Nb₂CS₂
Band-gap energy: 0 eV

K₂Pb₃C₃O₉F₂
Band-gap energy: 4.32 eV

AgCNO
Band-gap energy: 4.0 eV

dicerium tricarbide
Band-gap energy: 0 eV

naphthalene (C₁₀H₈)
Band-gap energy: 5.0 eV

Nb₂AsC
Band-gap energy: 0 eV